Table 1. Band gap of some solids
Material	E_g (eV)
PtS	0.64
Na₂SrGeS₄	3.8
Ag₂PbSiS₄	1.87
NaYbS₂	2.7
GaS	2.5
Na₂SrSiS₄	3.87
Pb₂P₂S₆	2.57
Na₆CdS₄	2.92
Ag₂SO₄	3.86
LiGaS₂	4.15